For Zn4B6O13, Eg = 5.8 eV. Consider Li3CuO3, which has a bandgap of around 0.88 eV. Sm2Ti2O7 is a wide-gap material with a bandgap of 3.5 eV. It takes around 0.1 eV to lift an electron across the bandgap of LiAg3(RuO3)2. ZrW2O8 is known to have a bandgap of 4.0 eV. It takes around 6.0 eV to lift an electron across the bandgap of Sc2O3. It takes about 3.34 eV to lift an electron across the bandgap of Pb2TiOF(SeO3)2Cl. For LaVO4, Eg = 3.5 eV. ZrTiO4 is a wide-gap material with a bandgap of 3.65 eV. What is the bandgap of Zn0.76Ga0.24N0.24O0.76? It is approximately 2.83 eV.